| Material | E_g (eV) |
|---|---|
| LaZrO2N | 2.8 |
| LaFS0.81Se0.19 | 2.53 |
| LaS1.86Se0.14 | 2.5 |
| ZnLa2Se4 | 1.86 |